Experimental results

When CoFe2O4 (Fd-3m, powder) is measured, the unit cell is a = 8.381 Å.
When ReP2H18C6Cl4 (P21/c, 213 K) is measured, the unit cell is 11.84 Å³ per atom.